For YbPd, the bandgap is zero.

Another example is TlPb₂Br₃I₂, with a bandgap of 2.53 eV.